SrLaCuS3 and Li2Ga2GeS6 have bandgaps of 1.86 and 3.51 eV, respectively.